LaRh3
Bandgap: 0 eV

LuRh5
Bandgap: 0 eV

RhSe3
Bandgap: 0.7 eV

Ce2Rh3Si5
Bandgap: 0 eV